| Material | Gap (eV) |
|---|---|
| BiNiO3 | 1.1 |
| Bi12SiO20 | 3.25 |
| RuBi3 | 0 |
| KBiFe2O5 | 1.6 |
| K0.5Bi0.5TiO3 | 3.01 |
| GdFe2BiO6 | 1.8 |